Values from experiment

[lab-measured] ZrSiS (P4/nmm, tetragonal PbFCl-type): Eg(1) at 134 cm-1, up to 15 GPa: value = 1.44 cm-1/GPa
[lab-measured] Sb2Te3 (R-3m, nanostructure): Zero-pressure slope dω/dP of the upper Eg Raman mode (114.20 cm-1), the linear term of a quadratic fit over the rhombohedral phase up to about 10 GPa; positive means the mode stiffens under pressure: value = 2.86 cm-1/GPa
[lab-measured] TlInTe2 (I4/mcm, powder, tetragonal TlSe-type (B37)): A_g mode, linear fit from ambient pressure: value = 1.51 cm-1/GPa
[lab-measured] TlInTe2 (I4/mcm, powder, tetragonal TlSe-type (B37)): E_g mode, linear fit from ambient pressure: value = 3.54 cm-1/GPa
[lab-measured] Al2O3 (R-3c, powder): Pressure slope dω/dP of the Eg Raman mode at 431 cm-1; positive means the frequency rises with pressure: value = 2.794 cm-1/GPa
[lab-measured] Sb2S3 (Pnma, powder, 295 K): Linear coefficient, at zero pressure, of the 282 cm-1 Ag Raman mode's frequency under hydrostatic pressure (not uniaxial stress), from low-pressure data; negative means softening on compression: value = -1.61 cm-1/GPa
[lab-measured] ZnFe2O4 (Fd-3m, spinel, 300 K): F2g(1), 221 cm-1: value = 1.31 cm-1/GPa
[lab-measured] C (P63/mmc, graphite): E2g G peak, upper reported value: value = 4.7 cm-1/GPa
[lab-measured] Cd(GaS2)2 (I-4, 295 K): Zero-pressure slope with hydrostatic pressure of the E(TO) Raman mode at 322 cm-1, linear term of a quadratic fit; positive means stiffening on compression: value = 4.9 cm-1/GPa
[lab-measured] BaMoO4 (I41/a, powder): Pressure coefficient dω/dP of the ν4 (Eg) MoO4 bending Raman mode at 358 cm-1 in scheelite BaMoO4, under hydrostatic pressure up to about 6 GPa; positive means it stiffens on compression: value = 3.27 cm-1/GPa
[lab-measured] YVO4 (I41/amd): Pressure coefficient dω/dP of the B2g Raman mode at 259.6 cm-1 in zircon-type YVO4 under hydrostatic pressure (negative: softens on compression): value = -1.3 cm-1/GPa
[lab-measured] Cd(GaS2)2 (I-4, 295 K): Zero-pressure slope with hydrostatic pressure of the E Raman mode at 135.1 cm-1, linear term of a quadratic fit; positive means stiffening on compression: value = 0.2 cm-1/GPa